Values from experiment

In the laboratory, Zn0.95Mn0.05O (P63mc, nanostructure, hexagonal wurtzite, UV-vis absorption, 300 K) shows a band gap of 3.25 eV.
In the laboratory, CdI2 (P63mc, an indirect gap, at an unstated temperature, by optical absorption, on a single crystal) shows a band gap of 3.2 eV.